Bi0.5Na0.5TiO3
Gap: 3.3 eV

LaLuO3
Gap: 5.6 eV